compound & method & ordered moment [μB] \\
\hline
DyCoO3 (Pnma, powder, orthorhombic perovskite Pbnm, for Dy, 0.25 K) & experiment & 9.1 \\
Cu4Ho3Si4 (Immm, the larger of two Ho sites' moments, at 1.5 K, by neutron diffraction, on a powder, for Ho) & experiment & 8.4 \\
ErMgSn (I4/mmm, powder, for Er, 2 K) & experiment & 7.93 \\
Fe3Ge (Pm-3m, by magnetisation measurements, for Fe) & experiment & 2.2 \\
CaV2(PO5)2 (Fdd2, powder, for V, 1.8 K) & experiment & 0.9 \\
Fe2O3 (Pna21, nanostructure, for Fe, 200 K) & experiment & 3.9 \\
Mn5O8 (C2/m, powder, for Mn, 9 K) & experiment & 3.8 \\
CuF2 (P21/c, at 1.9 K, by neutron diffraction, on a powder, for Cu) & experiment & 0.75 \\